TaAl has no band gap: it is a metal.

For Al0.44In0.56P, Eg = 2.33 eV.

What is the band gap of ZrAl2? It has none, as it is a metal.

Ho2Al3Si2 has a band gap of 0 eV. It is a metal.